The conduction band of Ga1.8In0.2O3 lies approximately 4.36 eV above its valence band.

For Ti0.95Zr0.05O2, $E_g$ = 2.81 eV.

$E_g$(magnesium ditantalate) = 4.28 eV.

How wide is the gap in strontium pyroantimonate (Sr2Sb2O7)? It's about 4.0 eV.

La2O2SO4 is an insulator whose gap is 5.3 eV.

The gap of vanadyl molybdate (VMoO5) is 1.6 eV.